For LuIn₃, the band gap is zero.

Lutetium sesquicarbide is metallic, so its band gap is 0 eV.

Lu0.5Nd0.5VO4 exhibits a band gap of around 3.65 eV.

ZnLu₂S₄ (Eg = 3.7 eV) is a wide-gap material.

Ge₁₃Lu₃Ru₄ is a metal, with no band gap.

What is the band gap of Cs2NaLu0.995Ce0.005Br6? It is 6.46 eV.